Reported measurements

Measurements on BaGa4Se7 (Pc, at 587.5 nm, least principal value, 298 K) yield a refractive index of 2.627.

Measurements on ZnSO11H14 (P212121, powder, at 589 nm, greatest principal value) yield a refractive index of 1.485.

By experiment, one obtains for PbSO3 (P21/m, at 589 nm, middle principal value) a refractive index of 2.04.

By experiment, one obtains for MgO (Fm-3m, at 589 nm) a refractive index of 1.735.